Nb₃Be is a metallic conductor, and has no bandgap. The bandgap of NbRu₃ is 0 eV, as it is metallic. OsNb is a metal, with no bandgap. NbCu₃Se₄ is known to have a bandgap of 2.14 eV.